The band gap is 1.55 eV for Cs₂FeAgCl₆, 0.78 eV for FeAsS, 0.9 eV for FeSe₂ and 0 eV for LaFePO.